The accepted value for the band gap of Ga0.877In0.123As0.112Sb0.888 is 0.58 eV. The conduction band of AgSbO3 (ilmenite) lies around 2.4 eV above its valence band. The valence and conduction bands of Cu3SbSe4 are separated by 0.31 eV. The accepted value for the band gap of TmNiSb is 0.26 eV.